What is the bandgap of molybdenum monocarbide? It has none, as it is a metal. It takes 2.0 eV to lift an electron across the bandgap of Ni(CN)2.